ThTc2 is metallic, so its band gap is 0 eV. The valence and conduction bands of thorium(IV) nitride are separated by 1.7 eV.